Some typical values of the band gap are 0 eV for YV2Al20, 0 eV for YCoC, 0 eV for YB2 and 2.1 eV for YTaN2O.